C₁₀H₄N₄S₄ has a 2.61 eV forbidden gap.

ZnCN₂ possesses a forbidden gap of around 4.32 eV.

Ti₂SC is metallic, so its forbidden gap is 0 eV.

What is the forbidden gap of C₂₄H₅₆BiI₉N₄? It is around 1.58 eV.

W₂C is metallic, so its forbidden gap is 0 eV.

CaC₆ has no forbidden gap: it is a metal.